NiBr₂ is characterized by a forbidden gap of 3.5 eV.

The accepted value for the forbidden gap of RbGeBr₃ is about 2.74 eV.

The forbidden gap of CuSe₃Br is 2.0 eV.

HgBr₂ exhibits a forbidden gap of 3.6 eV.

NbBr₅ possesses a forbidden gap of approximately 2.0 eV.

RbSn₂Br₅ is a wide-gap material with a forbidden gap of around 3.08 eV.